Table 1. Forbidden gap of some solids
Material	Eg (eV)
KAgCdS₂	1.92
Ag₅Cd₈	0